Band gap
- CsInSe2: 2.81 eV
- La2PbSe4: 1.26 eV
- CsCdTbSe3: 2.67 eV
- CuBiSeCl2: 1.33 eV